The forbidden gap of CuRh2S4 is 0 eV, as it is metallic. With a forbidden gap of around 2.43 eV, copper thiogallate (CuGaS2) is a semiconductor.